For Bi3TiNbO9, the band gap is 3.1 eV. Bi2Zr2O7 has a 2.27 eV band gap. The band gap of BiTeI is 0.38 eV. Cs3Sb1.86Bi0.14Cl9 exhibits a band gap of 2.88 eV.